Values from experiment

In the laboratory, NaLa0.95Eu0.05MgWO6 (C2/m) shows a unit cell of a = 7.81 Å, b = 7.82 Å, c = 7.9 Å. In the laboratory, PrSrMgIrO6 (P21/c, powder, monoclinic double perovskite, P21/n setting, 300 K) shows a unit cell of a = 5.57 Å, b = 5.57 Å, c = 7.87 Å. According to lab measurements, CaTe3O8 (C2/c) has a unit cell of a = 12.58 Å. In the laboratory, AsS (C2/c) shows a unit cell of 25.1 Å³ per atom. According to lab measurements, SnI4 (Pa-3) has a unit cell of a = 12.26 Å, 46.1 Å³ per atom. According to lab measurements, PH3C6O (Pnma, 100 K) has a unit cell of a = 6.86 Å, b = 9.78 Å, c = 9.33 Å, 14.2 Å³ per atom. In the laboratory, RbTbS2 (R-3m, 293 K) shows a unit cell of a = 4.08 Å, c = 22.87 Å, 27.5 Å³ per atom. According to lab measurements, Ba2LaRuO6 (P-1) has a unit cell of 15.6 Å³ per atom. According to lab measurements, Fe2.54Ti0.46O4 (Fd-3m) has a unit cell of a = 8.45 Å. In the laboratory, C8H6N2O5W (P-1, 153 K) shows a unit cell of 12.3 Å³ per atom. According to lab measurements, Zn2Te3O8 (C2/c) has a unit cell of 14.8 Å³ per atom. In the laboratory, YbPt2In (Fm-3m, polycrystal, 295 K) shows a unit cell of a = 6.66 Å. According to lab measurements, CdC5ON6H5I (P21/c, 296 K) has a unit cell of 14.4 Å³ per atom. In the laboratory, Gd5Ir2Sb (I4/mcm) shows a unit cell of a = 7.75 Å, c = 13.61 Å. According to lab measurements, PuTe (Fm-3m, 300 K) has a unit cell of a = 6.15 Å. In the laboratory, Cu6GeWS8 (P63mc) shows a unit cell of a = 7.52 Å, c = 12.39 Å, 19.0 Å³ per atom. In the laboratory, CoAg3H6C6N8 (C2/c) shows a unit cell of 14.9 Å³ per atom. According to lab measurements, PbI2 (P3m1) has a unit cell of a = 4.56 Å, c = 20.94 Å, 41.8 Å³ per atom. According to lab measurements, Ag2BaSnSe4 (I222) has a unit cell of a = 7.12 Å, b = 7.5 Å, c = 8.34 Å. In the laboratory, NiF2 (P42/mnm) shows a unit cell of a = 4.65 Å. In the laboratory, GeBi12O20 (I23) shows a unit cell of a = 10.15 Å, 15.8 Å³ per atom. In the laboratory, CsDy2Ag3Te5 (Cmcm, 293 K) shows a unit cell of a = 4.52 Å, b = 16.29 Å, c = 18.47 Å, 30.9 Å³ per atom. In the laboratory, RbPtF6 (R-3, powder) shows a unit cell of a = 7.61 Å. According to lab measurements, CsDySiS4 (P212121, powder) has a unit cell of a = 6.33 Å, b = 6.67 Å, c = 17.64 Å.